| Crystal | Band gap (eV) |
|---|---|
| Ba2La2Zn(WO6)2 | 3.75 |
| Ba2WO5 | 3.9 |
| Ba4Ge3S9Cl2 | 2.91 |
| barium (Ba) | 0 |
| Li2BaGeS4 | 3.66 |
| Ba(CuSe)2 | 1.63 |